The band gap in LaNbO₄ amounts to approximately 4.35 eV. LaTmS₃ is characterized by a band gap of 1.6 eV.